CuTe2I is a semiconductor with a band gap of 1.2 eV.

CrI3 has a 1.2 eV band gap.

SnSe0.67S0.3I0.03 is known to have a band gap of approximately 0.97 eV.

ZrI2 and Ba1.8H2.6I have band gaps of 0.1 and 3.1 eV, respectively.

Hg3S2I2's band gap is 2.25 eV.

For BiOBr0.875I0.125, $E_g$ = 2.0 eV.

It takes 1.79 eV to lift an electron across the band gap of CsI3.

RbI exhibits a band gap of around 6.1 eV.

SbTeI's band gap is about 1.28 eV.